Bandgap
- Cs3Cu2I5: 3.8 eV
- CsHgBr3: 3.0 eV
- Cs2FeP2Se6: 2.02 eV
- Cs2NaScI6: 3.1 eV